Bandgap
- Ti0.75Zr0.25: 0 eV
- Ti2InN: 0 eV
- Ti0.99Cu0.01O2: 3.08 eV
- Ti4O7: 0.25 eV
- Rb1.54Cu0.77Ti7.23O16: 2.35 eV
- Ti3N4: 0.93 eV
- CaLa2Ti3O10: 3.4 eV
- Ti3Al: 0 eV
- KTiNbO5: 3.6 eV
- Ti0.9532V0.0468O2: 3.12 eV